Reported measurements

formula, source, unit cell
"LiP(HO)2 (C2/m, 293 K)", lab-measured, "a = 9.356 Å, b = 5.311 Å, c = 6.543 Å"
Tc2O7 (Pbca), lab-measured, "a = 5.617 Å, b = 13.756 Å, c = 7.439 Å, 15.97 Å³ per atom"